K2ZnS2 has a gap of 3.9 eV. Ag3SbS3 is a semiconductor whose gap is around 1.8 eV. For Pd3Ag2S, the gap is zero. BaHf0.176Zr0.824S3 has a 1.88 eV gap. It takes approximately 0.31 eV to lift an electron across the gap of PbTe0.6Se0.35S0.05. For RbHfCuS3, the gap is approximately 1.7 eV.